Experiments find that KI (Fm-3m, 298 K) has a unit cell of a = 7.07 Å.